GGG is characterized by a forbidden gap of approximately 5.7 eV. The forbidden gap of Ga2SeTe2 (1.27 eV) is narrower than that of lithium gallium telluride (2.31 eV). The accepted value for the forbidden gap of gallium arsenide is about 1.42 eV. RuGa2 is a narrow-gap material whose forbidden gap is about 0.42 eV. The accepted value for the forbidden gap of gallium(II) telluride (GaTe) is around 1.66 eV. CdGaInS4 is a semiconductor with a forbidden gap of about 2.58 eV. AgCd2GaSe4 ($E_g$ = 1.7 eV) is a semiconductor. $E_g$(Li0.8Zn0.2Ge1.8Ga0.2N3) = 3.54 eV. CuGa0.95In0.05Se2 has a forbidden gap of around 1.65 eV.